Some typical values of the gap are 5.7 eV for Gd3Ga5O12, 5.18 eV for La(OH)SO4, 2.63 eV for ErV2BiO8, 3.28 eV for Gd2MoO6, 3.5 eV for LiTa3(Bi2O7)2, 3.17 eV for PbSeO3, 3.13 eV for Sr2CdGe2OS6, 3.7 eV for LiLaMgWO6, 0.17 eV for Dy2Mo2O7 and 3.75 eV for Zn2Te3O8.